What is the bandgap of CeCu₂Si₂? It has none, as it is a metal.

The valence and conduction bands of ScCuCa0.03O2 are separated by approximately 3.9 eV.

Going from Cu₃TbS₃ to CuGa₃Se₅, the bandgap rises from 1.62 eV to 1.82 eV.

CuSe₃Br is characterized by a bandgap of about 2.0 eV.

Cu₃Pt is a metallic conductor, and has no bandgap.

The accepted value for the bandgap of Ba3Sc1.5In0.5O5Cu2S2 is approximately 2.8 eV.

The accepted value for the bandgap of Cu1.93Zn0.98Si1.03Se4 is 2.22 eV.

For K₂Cu₂ThS₄, Eg = 2.17 eV.

Cu₃AsS₄ is a semiconductor. Its bandgap is approximately 1.24 eV.